The band gap is 2.8 eV for ZnCd3O4, 3.2 eV for BaZr0.92Fe0.08O3, 0.1 eV for ZrI2, 3.65 eV for ZrTiO4, 0 eV for ZrAl2 and 0 eV for Zr.